The conduction band of TlBiS₂ lies approximately 0.4 eV above its valence band.

With a gap of 1.39 eV, Ag₈GeS₆ is a semiconductor.

The gap is 3.27 eV in Na₂BaSnS₄, against 1.6 eV in LaYbS₃.

CoPS is a narrow-gap material. Its gap is 0.4 eV.

Consider Cu₃BiS₃, which has a gap of around 1.2 eV.